Table 5. Band gap of some solids
Material	$E_g$ (eV)
SnI2(O3F)2	4.08
Ag5IO6	1.4
Te2V2O9	2.0
Zn0.9Ga0.1N0.1O0.9	2.82
BaNb2P2O11	3.55
TmCrO3	3.29